When SnH10C3NCl3 (Cmc21, 286 K) is measured, the unit cell is a = 9.53 Å, b = 8.31 Å, c = 12.39 Å, 13.6 Å³ per atom.
Researchers measured CeCoGe3 (I4mm) and found that its unit cell is a = 4.32 Å, c = 9.83 Å, 18.3 Å³ per atom.
When C2H5ON9 (P21/c, 200 K) is measured, the unit cell is 9.9 Å³ per atom.
Researchers measured CeSi2Au2 (I4/mmm) and found that its unit cell is a = 4.3 Å, c = 10.21 Å, 18.9 Å³ per atom.
When RhSb3 (Im-3, powder, skutterudite, 300 K) is measured, the unit cell is a = 9.23 Å.
When P2Pb3O8 (C2/c, 298 K) is measured, the unit cell is 13.9 Å³ per atom.
Researchers measured ErInPt (P-62m) and found that its unit cell is a = 7.57 Å, c = 3.79 Å, 20.9 Å³ per atom.
When EuFe2As1.56P0.44 (I4/mmm, 300 K) is measured, the unit cell is a = 3.89 Å, c = 11.88 Å.
When HfGePt (Pnma) is measured, the unit cell is a = 6.6 Å, b = 3.95 Å, c = 7.63 Å.
Researchers measured Sr3Ti2O7 (I4/mmm, powder) and found that its unit cell is a = 3.9 Å, c = 20.37 Å.
Researchers measured Zr2Ga3 (Fdd2) and found that its unit cell is a = 9.44 Å, b = 13.76 Å, c = 5.5 Å, 17.9 Å³ per atom.
Researchers measured BaMnFeF7 (C2/c, 295 K) and found that its unit cell is 13.6 Å³ per atom.
When TiPbO3 (P4mm, 90 K) is measured, the unit cell is a = 3.9 Å, c = 4.17 Å, 12.7 Å³ per atom.
Researchers measured Mn0.75Fe0.25NiGe (P63/mmc, 300 K) and found that its unit cell is a = 4.07 Å, c = 5.3 Å.
When SrFBiS2 (P4/nmm, powder, tetragonal LaOBiS2-type, 300 K) is measured, the unit cell is a = 4.08 Å, c = 13.81 Å.
When C3H4O2N2 (Cc, 290 K) is measured, the unit cell is 9.3 Å³ per atom.